In the laboratory, Al2SiO5 (P-1, 298.15 K) shows a formation enthalpy of -2590 kJ/mol.
According to lab measurements, ThCl4 (I41/amd, 298.15 K) has a formation enthalpy of -1186 kJ/mol.
In the laboratory, Ti4Pb (P63/mmc) shows a formation enthalpy of -83 kJ/mol.
According to lab measurements, Y2Zn17 (R-3m, 298 K) has a formation enthalpy of -533 kJ/mol.
According to lab measurements, SrO (Fm-3m, 298 K) has a formation enthalpy of -592 kJ/mol.
According to lab measurements, ZrB2 (P6/mmm, 298 K) has a formation enthalpy of -310 kJ/mol.
According to lab measurements, La2SO2 (P-3m1, powder) has a formation enthalpy of -1724 kJ/mol.
In the laboratory, CsCdBr3 (P63/mmc, powder, 298.1 K) shows a formation enthalpy of -743 kJ/mol.
According to lab measurements, Sn2S3 (Pnma, at 298 K, by Knudsen effusion) has a formation enthalpy of -254 kJ/mol.
According to lab measurements, CaV2O6 (C2/m, 298 K) has a formation enthalpy of -2329 kJ/mol.
In the laboratory, IrGe (Pnma, by direct synthesis calorimetry) shows a formation enthalpy of -66.2 kJ/mol.
According to lab measurements, MnH2Cl2O (Pnma, 298 K) has a formation enthalpy of -789.6 kJ/mol.
In the laboratory, C4H10N2O4 (P212121) shows a formation enthalpy of -1087 kJ/mol.
According to lab measurements, CdCO3 (R-3c, powder, 298.15 K) has a formation enthalpy of -752.1 kJ/mol.
According to lab measurements, NiBr2 (R-3m, 298.15 K) has a formation enthalpy of -212 kJ/mol.
According to lab measurements, K2TiCl6 (Fm-3m, powder, 298.15 K) has a formation enthalpy of -1761 kJ/mol.
According to lab measurements, CoSb (P63/mmc, at 298 K, by direct synthesis calorimetry) has a formation enthalpy of -39.2 kJ/mol.
In the laboratory, AgIn5Te8 (P-42m, powder, 298 K) shows a formation enthalpy of -507.1 kJ/mol.
In the laboratory, MnBi (P63/mmc, powder) shows a formation enthalpy of -19.61 kJ/mol.
In the laboratory, Cd58Pr13 (P63/mmc, 298 K) shows a formation enthalpy of -2435 kJ/mol.
According to lab measurements, Sr5Si3 (I4/mcm, powder, 298 K) has a formation enthalpy of -350 kJ/mol.
In the laboratory, TiSi (Pnma) shows a formation enthalpy of -145 kJ/mol.
In the laboratory, Mg2Ni (P6222) shows a formation enthalpy of -36.3 kJ/mol.
According to lab measurements, ScPd (Pm-3m) has a formation enthalpy of -179 kJ/mol.